Some typical values of the band-gap energy are 2.4 eV for Sr₃Sc₂Ag₂Se₂O₅, 1.15 eV for Sr₃SbN, 3.66 eV for Sr₂ZnO₂Cl₂, 3.2 eV for SrTiO₃, 4.0 eV for SrBi₂Ta₂O₉, 3.4 eV for Pb0.4Ca0.3Sr0.3MoO4, 0.89 eV for Sr3.00N0.97O0.050Bi1.060, 1.45 eV for Sr0.25Pb1.75GeSe4, 3.76 eV for SrSn(PO₄)₂ and 1.93 eV for SrBi₂O₆.